What is the band gap of Hg₃Te₂Cl₂? It is 2.63 eV. Cu0.75Ag0.2InTe2 exhibits a band gap of 0.93 eV. For CdMoTeO₆, the band gap is approximately 3.59 eV. The accepted value for the band gap of CaTe is 4.1 eV.